The band-gap energy is 2.35 eV for Cu3TaSe4, 0 eV for YCu2, 1.75 eV for Cu3N, 0 eV for Rb3Cu8Se6, 2.0 eV for Sr2Cu(ClO)2 and 2.23 eV for CuTaO3.